Ni2Mo3O8
Band-gap energy: 1.7 eV

Ni2P
Band-gap energy: 0 eV

YNi5
Band-gap energy: 0 eV

Ni3CuN
Band-gap energy: 0 eV